[measured] V2ZnO4 (Fd-3m, polycrystal): Approximate spin-glass freezing temperature (no long-range magnetic order) of the spinel with 95% of the Zn replaced by Li, Li0.95Zn0.05V2O4: value = 2 K
[measured] BaTiO3 (P4mm): Ferroelectric Curie temperature (tetragonal to cubic) of BaTiO3 with 20% of Ba replaced by Sr: value = 343 K
[measured] MnO2 (I4/m): Néel temperature of antiferromagnetic order in a bulk α-MnO2 (hollandite-type) single crystal; paramagnetic above it: value = 24.5 K
[measured] Mn2AlB2 (Cmmm, powder): Ordering temperature of the antiferromagnetic component of the canted state (bounds of 20 K either way) with 81% of the Mn replaced by Fe: value = 80 K
[measured] MnTe (P63/mmc): Néel temperature of bulk MnTe, below which the Mn spins order antiferromagnetically (A-type: parallel within each Mn plane, alternating in sign from plane to plane along c): value = 306.79 K
[measured] Nb3CrS6 (P6322, powder): Temperature below which the unit-cell volume of CrNb3S6 stays almost constant in zero field (Invar-like behaviour, ascribed to magnetostriction offsetting thermal expansion); below the helimagnetic transition at 130 K, a and c change in opposite senses and the volume remains almost constant down to the lowest measured 93 K: value = 170 K
[measured] MgF2 (P42/mnm): Temperature at which the radiation-induced HN hole centre anneals out on heating; the centre is assigned to an interstitial F atom bonded to a lattice F ion as an asymmetric F2- molecular ion: value = 560 K
[measured] LiGa (Fd-3m): Order-disorder temperature of the Li vacancies (ordered below it) in Li-deficient β-LiGa with 44 at.% Li, from the peak in the 7Li NMR relaxation rate: value = 225 K
[measured] LaSi2Ru3 (P6/mmm, polycrystal): Highest onset temperature of superconducting order under pressure, reached at about 8.5 GPa (up from 7.1 K at ambient pressure); it falls at higher pressures: value = 8.7 K
[measured] Eu(CdSb)2 (P-3m1, film, 59 layers, (0001) face): Néel temperature (A-type antiferromagnetic order: ferromagnetic Eu planes stacked antiparallel along c) of a (0001) EuCd2Sb2 film 59 layers thick on CdTe(111); slightly lower than the 7.4 K of bulk crystals: value = 7.2 K
[measured] YB6 (Pm-3m): Superconducting ordering temperature (onset) of boron-deficient YB6 of composition YB5.7; it rises with boron deficiency, from 6.6 K at YB5.9: value = 7.6 K
[measured] Mn2Sb2Te5 (P-3m1): Magnetic ordering temperature from DC susceptibility, assigned by the authors as the Neel temperature of A-type antiferromagnetic order (the same group later reassigned it to short-range ferromagnetic order): value = 20 K
[measured] HfCo2 (Fd-3m, 5 K): Temperature at which HfCo2 was measured to be still paramagnetic, with no intrinsic ordered Co moment, in fields up to 50 kOe. This is an upper bound on any magnetic ordering temperature, not a transition; a weak ferromagnetic signal was ascribed to 0.001-0.01 wt% of impurities: value = 5 K
[measured] CrB2 (P6/mmm): Antiferromagnetic Neel temperature of CrB2 grown from boron-rich feed (nominal B/Cr = 2.10, start of ingot; actual defect type and content not measured). Stoichiometric feed gave 86.1 to 88.6 K, with no clear trend in boron content: value = 88.2 K
[measured] EuO (Fm-3m, film, 1 nm): Ferromagnetic Curie temperature of a 1 nm EuO film between Cu and Y layers (bulk EuO: 69 K): value = 32 K